The band gap is 1.32 eV for BiSeI, 1.91 eV for C8H22N2OBi2I8, 2.3 eV for SbI3, 6.2 eV for CsI, 2.26 eV for Pb3.0SBr1.2I2.8 and 2.13 eV for HgI2 (tetragonal).